composition	positron lifetime (experimental) [ps]
Sn (I41/amd, on an annealed sample)	197
Si (Fd-3m)	218
In (I4/mmm)	193
GaP (F-43m)	223
Mg (P63/mmc)	225
Gd (P63/mmc, by positron annihilation spectroscopy, on a well-annealed pure specimen)	201
Pb (Fm-3m)	200